For MoWC2, the energy gap is zero.

The energy gap in NiWO4 amounts to approximately 2.97 eV.

For CsNbWO6, E_g = 3.5 eV.

Li2W2O7 is a wide-gap material with an energy gap of approximately 4.03 eV.